Gap
- BaNb2P2O11: 3.55 eV
- BaCd2P2: 1.46 eV
- RhBe2: 0 eV
- NH4Be2BO3F2: 8.12 eV